Tl2Pt3 is metallic, so its band gap is 0 eV.

With a band gap of around 3.32 eV, Ti0.99Sn0.01O2 is a wide-gap material.